Measured properties

Experiment gives EuAl4 (I4/mmm, by neutron diffraction, on a single crystal) a Néel temperature of 15 K.
Experiment gives Cu2H3ClO3 (Pnma, on a mineral crystal) a Néel temperature of 9 K.
Experiment gives CeB6 (Pm-3m, from a phase with antiferroquadrupolar order) a Néel temperature of 2.3 K.
Experiment gives CaFeAsF (P4/nmm, roughly) a Néel temperature of 114 K.